For PbSbO₂I, the bandgap is 2.48 eV.

The conduction band of Pb0.97Ge0.03Se lies approximately 0.25 eV above its valence band.

Pb₅Sb₄S₁₁ has a bandgap of about 1.32 eV.

Another example is PbTe, with a bandgap of 0.31 eV.